In the laboratory, Ca0.96Na0.02Mg0.93Fe0.03Cr0.02Si2O6 (C2/c, 298 K) shows an elastic constant C15 of 7.9 GPa.

According to lab measurements, Bi(BO2)3 (C2, 293 K) has an elastic constant C15 of -49.7 GPa.